| Crystal | Eg (eV) |
|---|---|
| ThNF | 3.0 |
| V3N | 0 |
| Mn3AlN | 0 |
| Th3N4 | 1.7 |